WS2 (P63/mmc, film, 1 layer): Wavenumber (not a shift) of the lower of two weak extra Raman peaks that appear in monolayer WS2 when Sn replaces W (about 8% of W sites after 10 min of doping); the host's own peaks show no apparent shift | experimental | value 383 cm-1
S (R-3, polycrystal, 295 K): Raman frequency of the Eg S-S stretching mode of rhombohedral S6 compressed to 8.3 GPa at room temperature (452 cm-1 at ambient pressure in earlier work) | experimental | value 466.3 cm-1